| Crystal | Eg (eV) |
|---|---|
| PGO | 3.2 |
| yttrium oxide fluoride (YOF) | 7.2 |